Experimental results

## InAs (F-43m)
Measured results
melting point: 1210 K

## TlF (I4/mmm)
Measured results
melting point: 595 K

## FePO4 (P6422)
Measured results
melting point: 1480 K

## Li2CdSnS4 (Pmn21, powder)
Measured results
melting point: 1200 K

## Pb0.67Cd0.33F2 (Fm-3m)
Measured results
melting point: 1020 K

## K2CO3 (P63/mmc)
Measured results
melting point: 1170 K

## Dy2S3 (I-43d, polycrystal)
Measured results
melting point: 1960 K

## SeO3 (P-421c)
Measured results
melting point: 392 K